Bandgap
- SrSi₂O₂N₂: 5.88 eV
- TiN: 0 eV
- Ni₃CuN: 0 eV
- V₃AsN: 0 eV
- Ni₃N: 0 eV
- C₁₈H₁₄N₂O₂S₂: 2.46 eV